Cs2SnAs2Se9
Band gap: 1.45 eV

SrSn4
Band gap: 0 eV

Li2CdSnS4
Band gap: 3.26 eV

NaSnAs
Band gap: 0.65 eV